| Crystal | Band-gap energy (eV) |
|---|---|
| LaAlO3 | 5.6 |
| LaOI | 4.82 |
| Sr2CeIrO6 | 0.3 |
| AgLu(MoO4)2 | 3.08 |
| Pb5(VO4)3Cl | 2.99 |
| KCa2Nb3O10 | 3.5 |
| Sr2SnO4 | 4.6 |
| SbNbO4 | 3.1 |
| BiOIO3 | 3.2 |
| Ca2Ge7O16 | 5.5 |